Laboratory data

Experiments find that TiN (Fm-3m) has a Poisson's ratio of 0.22.